formula & method & positron lifetime [ps] \\
\hline
Ta (Im-3m, on a high-purity foil) & experiment & 120 \\
Nb (Im-3m, on a high-purity foil) & experiment & 122 \\